Band gap
- PdTl₂: 0 eV
- TlPb2Br0.5I4.5: 2.39 eV